Take the band gap of Cs2AgBr2I to be around 3.53 eV.

Cu0.8Ag0.2In5S8's band gap is 1.34 eV.

AgTe has a 0.73 eV band gap.

Caesium silver antimony bromide exhibits a band gap of approximately 1.64 eV.

The accepted value for the band gap of Ag0.5Ga0.5Ge0.5Se2 is approximately 1.86 eV.

Take the band gap of silver orthomolybdate to be 3.38 eV.